Some typical values of the band gap are 1.63 eV for Cu₂ZnGeSe₄, 2.29 eV for ZnIn₂S₄ (hexagonal), 1.64 eV for ZnCd₄Te₅, 3.27 eV for Li0.5Zn0.5Ge1.5Ga0.5N3, 3.0 eV for K₂Zn₃Se₄, 2.12 eV for CsZnDyTe₃, 3.44 eV for Zn₂TiO₄, 1.93 eV for SrZnSiSe₄, 3.34 eV for Ba1.25Sr0.75ZnWO6 and 4.4 eV for Ba₃Zn₆(TeO₆)(Si₂O₇)₂.